Reported measurements

formula & method & unit cell \\
\hline
NdP2H9O10 (Pnna) & experiment & a = 10.946 Å, b = 11.698 Å, c = 7.281 Å, 10.59 Å³ per atom \\
TeMo3Se7I6 (P21/c, 295 K) & experiment & 32.48 Å³ per atom \\
ScNi6Ge6 (P6/mmm) & experiment & a = 10.152 Å, c = 7.813 Å, 13.41 Å³ per atom \\
BaTeO3 (P21/m) & experiment & 18.76 Å³ per atom \\
Ca2Cu6P5 (I4/mmm, powder, tetragonal, single and double Cu-P layers, 300 K) & experiment & a = 4.017 Å, c = 24.663 Å \\
Sr11Ge4N6 (P4/nbm, 173 K) & experiment & a = 7.278 Å, c = 18.681 Å, 23.56 Å³ per atom \\
Fe3C (Pnma, 240 K) & experiment & a = 5.084 Å, b = 6.751 Å, c = 4.516 Å, 9.69 Å³ per atom \\
Cu0.1Zn0.9Cr2Se4 (Fd-3m, 295 K) & experiment & a = 10.483 Å \\
AgTe3I (Pmna) & experiment & a = 16.23 Å, b = 4.696 Å, c = 8.805 Å, 33.55 Å³ per atom \\
Ca2Fe2O5 (Pnma) & experiment & a = 5.429 Å, b = 14.771 Å, c = 5.559 Å, 12.38 Å³ per atom \\
Ag2Se (P212121, powder) & experiment & a = 4.35 Å, b = 7.075 Å, c = 7.769 Å \\
TiGeSb (P4/nmm, 295 K) & experiment & a = 3.702 Å, c = 8.214 Å \\
SrMnO3 (P63/mmc, 4-layer polytype, powder) & experiment & a = 5.451 Å, c = 9.085 Å \\
CeO2 (Fm-3m, powder) & experiment & a = 5.422 Å \\
Ho3.52RhMg1.48 (F-43m) & experiment & a = 13.557 Å \\
C9H21N5O11P2 (P-1, 294 K) & experiment & 9.10 Å³ per atom \\
Li2Mg2S3O12 (Pbcn) & experiment & a = 12.165 Å, b = 8.538 Å, c = 8.689 Å, 11.87 Å³ per atom \\
GdCo5 (P6/mmm, 300 K) & experiment & c = 3.972 Å \\
Fe(SbO2)2 (P42/mbc, powder, 300 K) & experiment & a = 8.596 Å, c = 5.91 Å \\
YbGa8Cu4 (I4/mmm, 296 K) & experiment & a = 8.653 Å, c = 5.154 Å, 14.84 Å³ per atom \\
K3ScSi2O7 (P63/mmc) & experiment & a = 5.606 Å, c = 13.642 Å, 14.28 Å³ per atom \\
Sr2CuWO6 (I4/m, powder) & experiment & a = 5.429 Å, c = 8.417 Å \\
C4H6Cl10Si4 (P-1, 293 K) & experiment & a = 6.19 Å, b = 8.397 Å, c = 9.041 Å \\
C11H6ClO3P (P-1, 143 K) & experiment & 11.48 Å³ per atom \\
LuCu4Ag (F-43m) & experiment & a = 7.094 Å \\
SrRu2As2 (I4/mmm, powder, ThCr2Si2-type tetragonal) & experiment & a = 4.171 Å, c = 11.184 Å \\
C14H10 (P21) & experiment & a = 8.472 Å, b = 6.166 Å, c = 9.467 Å \\
NbC0.97 (Fm-3m) & experiment & a = 4.471 Å \\
LaRh2B2C (I4/mmm, polycrystal) & experiment & a = 3.896 Å, c = 10.247 Å \\
N2H8CuC4O4 (P21/c, 298 K) & experiment & 8.43 Å³ per atom \\
Ti (P63/mmc) & experiment & a = 2.95 Å, c = 4.686 Å, 17.66 Å³ per atom \\
Mn2HgC10O10 (P-1) & experiment & 16.19 Å³ per atom \\